Table 5. Band gap of some solids
Material	E_g (eV)
Nb3Br8	0.37
Nb2Se3	0
OsNb3	0
Nb2PdS5	0
Nb6Sn5	0
LiBi4Nb3O14	3.0